Band gap
- chromium sesquisulfide: 0.9 eV
- SnS1.88Se0.12: 2.01 eV
- ZnSc₂S₄: 2.1 eV
- CuInS0.4Se1.6: 0.99 eV
- Pb₇S₂Br₁₀: 2.0 eV
- tin disulfide: 2.2 eV